Another example is strontium iron niobate, with a bandgap of 2.06 eV. For Na2Nb4O11, $E_g$ = 3.6 eV. The bandgap of calcium pyroniobate is around 4.3 eV. Niobium monoarsenide (NbAs) is a metallic conductor, and has no bandgap. Another example is niobium dioxide fluoride, with a bandgap of 3.2 eV. Co2Nb has a bandgap of 0 eV. It is a metal.